Tl6SI4 is known to have a bandgap of 2.04 eV. The valence and conduction bands of Tl2Sn2S5 are separated by about 1.17 eV. Hg5Tl7 is metallic, so its bandgap is 0 eV. TlPb2Br0.5I4.5's bandgap is approximately 2.39 eV. With a bandgap of approximately 2.53 eV, TlPb2Br3I2 is a semiconductor. How wide is the bandgap in thallous sulfide (Tl2S)? It's 1.2 eV. Potassium hexatitanate (K2Ti6O13) is a wide-gap material whose bandgap is about 3.5 eV. Ti0.99Sn0.01O2 is characterized by a bandgap of 3.32 eV. The bandgap in Tb4Ti(SeO)4 amounts to 0.33 eV. How wide is the bandgap in CeTi2O6? It's 2.7 eV.